The conduction band of PbBi2Te4 lies 0.2 eV above its valence band. How wide is the band gap in Hg4BiS2Cl5? It's approximately 2.52 eV. With a band gap of around 1.8 eV, ZnBi2O6 is a semiconductor. For SnBi2S4, the band gap is about 0.54 eV.